What is the bandgap of Rb₂CuCl₂Br₂? It is about 1.88 eV.

The bandgap in Rb₃Na(MoO₄)₂ amounts to 4.84 eV.

The valence and conduction bands of Rb₂PdC₂ are separated by about 2.77 eV.

The valence and conduction bands of RbHgSbSe₃ are separated by 1.75 eV.

Another example is rubidium telluride, with a bandgap of 3.3 eV.

Rubidium hydride (RbH) has a bandgap of around 4.91 eV.

How wide is the bandgap in Rb₃Sb₂Br₉? It's approximately 2.48 eV.

RbHg has a bandgap of 0 eV. It is a metal.

Rubidium calcium trifluoride (RbCaF₃) has a wider bandgap (10.9 eV) than Rb₂Ag₂GeSe₄ (1.83 eV).